{"formula": "SiO2 (Cc): Density of SiO2 as low (alpha) quartz (P3221), against 2.26-2.27 g/cm3 for monoclinic Cc low tridymite in the same table; changing tridymite to low quartz raises the density by about 17%", "source": "measured", "value [g/cm3]": 2.65}
{"formula": "LiAlO2 (P41212): Experimental crystal density of LiAlO2 after the change from P41212 (gamma) to R-3m (alpha), at ambient pressure; it rises to this value from 2.615 g/cm3 in the gamma phase", "source": "measured", "value [g/cm3]": 3.401}
{"formula": "Al2SiO5 (Pnnm): Zero-pressure density of kyanite III, the monoclinic high-pressure polymorph of Al2SiO5, made from kyanite above about 17 GPa at over 2300-2500 K. It is the absolute density of the new phase, not a difference from andalusite (Pnnm); triclinic kyanite has 3.666 g/cm3", "source": "measured", "value [g/cm3]": 3.982}